CsSbS6 exhibits a band gap of about 2.25 eV.

Take the band gap of CsBiGeS4 to be around 2.28 eV.

For CsPb2Cl0.93Br4.07, $E_g$ = 3.88 eV.

The band gap in CsMoO3(IO3) amounts to around 3.1 eV.

The band gap of CsLiMoO4 is 4.2 eV.

CsPbBr0.3Cl2.7 has a 2.86 eV band gap.

Cs2MgSn3Se8 ($E_g$ = 1.92 eV) is a semiconductor.

The conduction band of Cs2PtCl6 lies 2.16 eV above its valence band.

$E_g$(CsPbBr1.5Cl1.5) = 2.72 eV.

With a band gap of 4.8 eV, CsMgI3 is a wide-gap material.